The valence and conduction bands of palladium diselenide are separated by 0.4 eV. For Ho4O4Se3, the band gap is around 1.34 eV. LiEuPSe4 has a band gap of about 2.0 eV. It takes 1.72 eV to lift an electron across the band gap of Cu2BaSnSe4. Cs2HgSe2 is known to have a band gap of approximately 2.9 eV. Another example is Tb4Ti(SeO)4, with a band gap of about 0.33 eV.